La2IOs2 is a metal, with no band gap. Consider HgI, which has a band gap of 2.37 eV. I's band gap is 1.3 eV. With a band gap of around 3.04 eV, Cs2PbI2Cl2 is a wide-gap material. What is the band gap of SrIBr? It is about 5.7 eV. It takes approximately 3.53 eV to lift an electron across the band gap of Cs2AgBr2I.